Another example is BaZn(TeO3)Cl2, with a forbidden gap of approximately 4.48 eV.

The forbidden gap of BaFe2(PO4)2 (1.5 eV) is narrower than that of Pr3WO6Cl3 (3.34 eV).

Potassium vanadium trioxide (KVO3) has a forbidden gap of around 3.1 eV.

Uranium trioxide (UO3) is a semiconductor whose forbidden gap is 2.3 eV.

Strontium bismuth tantalate is a wide-gap material. Its forbidden gap is 4.0 eV.